Si (Ia-3, polycrystal): Phase-stability limit: highest Ge content at which Si-Ge alloys melted at 12-17 GPa are recovered at ambient pressure in the metastable BC8 (Ia-3) structure; more Ge-rich crystals are recovered as tetragonal ST12 instead by measurement -> value 77 at.% Ge